Forbidden gap
- Fe10Ti10O35: 2.5 eV
- Ga4Fe3: 0 eV